Eg(Mg(SbO3)2) = 4.05 eV. For Ca3Mn2O7, the band gap is 1.29 eV. Co(IO3)2 is characterized by a band gap of around 3.7 eV. PdRhO2 is a metal, with no band gap. For LaZnPO, the band gap is around 1.5 eV. For UO2, the band gap is around 2.1 eV.